BaRh2 is a metal, with no band gap. Barium nickel tungstate (Ba2NiWO6) is characterized by a band gap of 3.2 eV. Ba1.9Eu0.1MgSi2O7 (Eg = 6.89 eV) is an insulator. For barium manganese arsenide, Eg = 0.86 eV.